BaCu3InS4
Gap: 2.02 eV

Ba2MgMoO6
Gap: 2.7 eV